Laboratory data

| compound | value [Å per at.% V], measured |
|---|---|
| In3S4 (Fd-3m, film): Slope of the cubic lattice constant of spinel In2S3 (In-deficient In3S4) with V content, per at.% V of all atoms, from 0 to about 6 at.%; negative means contraction, from an intercept of 10.761 Å | -0.0165 |